Values from experiment

- ZrTe5 (Cmcm): unit cell (experimental) a = 3.987 Å, b = 14.53 Å, c = 13.724 Å
- Ga4Fe3 (C2/m): unit cell (experimental) a = 10.098 Å, b = 7.667 Å, c = 7.873 Å
- Cu2MnHf3S8 (Fd-3m, powder, thiospinel, Mn/Hf disordered on octahedral site): unit cell (experimental) a = 10.398 Å
- C12H32I4N2Pb (P21/c, 173 K): unit cell (experimental) 12.02 Å³ per atom